The valence and conduction bands of BS are separated by approximately 3.1 eV.

Pd3B has a gap of 0 eV. It is a metal.

B4Rh4Tm is a metal, with no gap.

Take the gap of Bi4B2O9 to be about 3.02 eV.